Measured properties

Task: give the experimental result for TiB2 (P6/mmm).
Answer: Vickers hardness 31.5 GPa

Task: give the experimental result for VAl3 (I4/mmm).
Answer: Vickers hardness 2.52 GPa

Task: give the experimental result for Y0.98Ca0.02CrO3 (Pnma, load 9.8 N).
Answer: Vickers hardness 13.8 GPa

Task: give the experimental result for BaSO4 (Pnma, load 0.98 N).
Answer: Vickers hardness 1.86 GPa

Q: What Vickers hardness has been measured for ZrB2 (P6/mmm, polycrystal, 97.9% dense, load 98 N)?
A: 14.6 GPa.

Task: give the experimental result for TaB2 (P6/mmm, load 0.29 N).
Answer: Vickers hardness 24.5 GPa

Task: give the experimental result for Ni3S4 (Fd-3m, load 0.98 N).
Answer: Vickers hardness 3.72 GPa

Q: What Vickers hardness has been measured for Nb0.845Mo0.155 (Im-3m, load 9.81 N, 300 K)?
A: 2.18 GPa.